For Ti2Te2P, the band gap is zero.

The band gap of TiB is 0 eV, as it is metallic.

For Na2La2Ti3O10, Eg = 3.5 eV.

The band gap of BaTiS3 is 0.3 eV.